PbBiO2Cl has a 2.55 eV forbidden gap. PbBi2O6 has a 1.92 eV forbidden gap. The conduction band of RbPbPSe4 lies 2.07 eV above its valence band. PbSb is metallic, so its forbidden gap is 0 eV. PbSnS2 possesses a forbidden gap of 1.05 eV. The forbidden gap in thallium lead iodide amounts to 2.3 eV. Consider Sr1.31Pb0.69GeSe4, which has a forbidden gap of 1.65 eV. Lead selenite (PbSeO3) is a wide-gap material with a forbidden gap of 3.17 eV. PbBi2Te4 has a 0.2 eV forbidden gap. The conduction band of PbGd2Te4 lies around 0.46 eV above its valence band.